How wide is the bandgap in Ga2O3 (β)? It's around 4.85 eV. Another example is NaYbO2, with a bandgap of 4.5 eV. NiOOH has a bandgap of 1.75 eV. For Zn3V2TeO10, $E_g$ = 2.96 eV. La2MnNiO6 ($E_g$ = 1.4 eV) is a semiconductor. With a bandgap of 3.2 eV, Sr3Ti2O7 is a wide-gap material. For BaNbO(IO3)5, $E_g$ = 3.64 eV. CsMg0.25W1.75O6 possesses a bandgap of 3.5 eV. $E_g$(RbWTaO6) = 3.8 eV. Bi0.5Na0.5TiO3 is known to have a bandgap of 3.3 eV.